Table 1. Bandgap of some solids
Material	E_g (eV)
magnesium silicon diphosphide (MgSiP2)	2.03
IrSi3As3	1.2
beryllium silicate (Be2SiO4)	8.5
SrSiN2	4.2